## CaF2 (Fm-3m): Approximate distance of an off-centre Ni+ ion (monovalent, not Ni2+) from the plane of its four nearest fluorine neighbours, in the tetragonal centre of X-irradiated Ni-doped CaF2
Measured results
value: 0.37 Å